- Fe4CuNiO8 (Fd-3m): unit cell (lab-measured) a = 8.36 Å